Cu2CdGeS3.2Se0.8 (Eg = 1.88 eV) is a semiconductor.

The valence and conduction bands of Cd0.5Ca0.5O are separated by about 2.83 eV.

The conduction band of CsCdDySe3 lies 2.57 eV above its valence band.

The valence and conduction bands of Cd0.89Mn0.11Te are separated by around 1.75 eV.

Take the band gap of copper cadmium tin sulphide (Cu2CdSnS4) to be 1.38 eV.

ZnCd3O4 has a band gap of approximately 2.8 eV.